| Material | Band gap (eV) |
|---|---|
| Ga2SeTe2 | 1.27 |
| Pd3Te | 0 |